- Ta (Im-3m, polycrystal): Initial slope da/dx of the bcc lattice constant of Ta(1-x)Hf(x) with Hf atomic fraction x; positive means that Hf expands the lattice: value (lab-measured) 0.271 A per unit Hf fraction x